ZnGa2Se4 possesses a band gap of approximately 2.2 eV.

The accepted value for the band gap of MnZnTe2 is approximately 2.0 eV.

Ag0.25Zn0.75 is a metallic conductor, and has no band gap.

CuZn is metallic, so its band gap is 0 eV.

It takes about 2.5 eV to lift an electron across the band gap of Ag2ZnGeS4.

With a band gap of about 3.9 eV, Li2ZnSiS4 is a wide-gap material.

ZnCdSe2 and Sr2ZnCu2(SeO)2 have band gaps of 2.1 and 2.16 eV, respectively.

Cu1.96Zn0.99Ge0.28Si0.74Se4 exhibits a band gap of 1.86 eV.

The accepted value for the band gap of ZnCe6Si2S14 is 1.8 eV.